Some typical values of the band gap are 2.52 eV for Zn0.25Mn0.75Ga2Se4, 3.8 eV for NdGaO₃, 1.46 eV for CuGa0.75In0.25Se2 and 1.86 eV for Ag0.5Ga0.5Ge0.5Se2.